Some typical values of the bandgap are 0 eV for GeNb2, 2.01 eV for SrNb2V2O11, 3.85 eV for CsLa2Ti2NbO10 and 0 eV for NbRe.